Reported measurements

formula, source, value [kOe]
"Fe3C (Pnma, powder, 295 K): Most probable 57Fe hyperfine magnetic field (magnitude, approximate) at room temperature in cementite with 20% of its C replaced by B (nominal Fe3C0.8B0.2), up from 205-207 kOe without boron", lab-measured, 215